Laboratory data

formula & method & value [GPa] \\
\hline
BaMg(CO3)2 (R-3m): Bulk modulus K0 (±0.4 GPa, dK/dP = 6.1) of the high-pressure C2/c phase of norsethite, from an equation-of-state fit. It is softer than the trigonal phase (R-3c superstructure of R-3m), which has K0 = 66.2 ± 2.3 GPa in the same study & experiment & 41.9 \\
WO3 (P21/c, powder): Approximate pressure of the first-order phase transition that ends the range of the compressed monoclinic form of WO3 on compression, as seen in its Raman spectrum & experiment & 22 \\
Mn3Sn (P63/mmc, polycrystal, 100 K): Hydrostatic pressure at which the weak spontaneous (net) magnetization of the triangular antiferromagnet Mn3.05Sn0.95 has essentially vanished at 100 K, as the order turns helical; it is still present at 0.6 GPa, and at 300 K it does not change with pressure & experiment & 1.2 \\
SiO2 (C2/c, coesite-I to coesite-II): coesite-I (C2/c) to coesite-II (P21/c), lower bound on compression & experiment & 20 \\
CuSbS2 (Pnma): Axial modulus of the a axis (6.02 A, in the (001) plane) under hydrostatic pressure up to 10.7 GPa, not biaxial strain. Second-order Birch-Murnaghan fit on the scale of a volume modulus (linear compressibility is 1/(3K)); positive means that a shortens under pressure & experiment & 49 \\
LaC2 (I4/mmm, powder, 295 K): Zero-pressure bulk modulus B0 of tetragonal LaC2, from a Birch fit to the cell volume under pressure up to 13 GPa at room temperature (uncertainty 9 GPa; fitted with B' = 4.6 and V0 = 102.3 A^3) & experiment & 76.3 \\
TiSi2 (Fddd, powder, 295 K): Resistance of C54 TiSi2 to volume compression, -V dP/dV at zero pressure, from a Birch-Murnaghan fit to pressure-volume data up to about 52 GPa at room temperature (positive: the volume shrinks under pressure) & experiment & 155 \\
Na (Im-3m): Pressure at which Na takes the I-43d (cI16) structure on compression at room temperature; it forms from fcc, which replaces bcc at 65 GPa & experiment & 103 \\
FeNb3Se10 (P21/m, monoclinic, Fe/Nb disordered on octahedral site): insulator to metal transition, structure retained & experiment & 3 \\
FePd3 (Pm-3m, polycrystal): Zero-pressure bulk modulus B0 (positive: volume falls with pressure) from a Rydberg-Vinet fit, with B' fixed at 4, to the cell volume of an ordered polycrystal under hydrostatic pressure from 0 to 14.5 GPa at room temperature; V0 = 57.23 A^3, and no volume collapse was seen & experiment & 183 \\
TiOCl (P21/m, spin-Peierls phase to high-pressure incommensurate phase, 6 K): first-order structural transition on increasing pressure & experiment & 13.1 \\
ZnSe (P63mc): Elastic constant c11, in cubic axes, of ZnSe in the zinc-blende form instead of wurtzite (the zinc-blende value itself, not a difference) & experiment & 85.9 \\
NiS2 (Pa-3, cubic pyrite): pressure-induced insulator to metal transition, metallic above this pressure & experiment & 4 \\
CaF2 (Pnma, powder): Onset pressure of the change from cubic fluorite CaF2 (Fm-3m) to the cotunnite phase (Pnma) on room-temperature compression in 4:1 methanol-ethanol; Pnma is the high-pressure form, and the two coexist up to 10.5 GPa & experiment & 8.9 \\
La2O3 (P-3m1, powder): Zero-pressure bulk modulus B0 = -V dP/dV of A-type La2O3, from the fall of cell volume with pressure up to 9.7 GPa (Birch-Murnaghan fit with B0' = 9.8; uncertainty 5 GPa) & experiment & 102 \\
Pt (Fm-3m): Elastic constant C44 of fcc Pt under 21.4 GPa of pressure (helium medium) at room temperature, up from 73.4 GPa at ambient pressure & experiment & 118.6 \\